Eg(PdS) = 1.6 eV.

The gap of ZnS is about 3.67 eV.

Na2ZnSnS4 has a 3.1 eV gap.

The gap in KSbS2 amounts to 1.67 eV.